CoSb3 possesses a band gap of approximately 0.23 eV. With a band gap of about 0.68 eV, GaAs0.2Sb0.8 is a semiconductor. Sb2Se1.5Te1.5 is a narrow-gap material with a band gap of 0.09 eV. The accepted value for the band gap of Cs3Bi0.4Sb1.6Br9 is approximately 2.47 eV.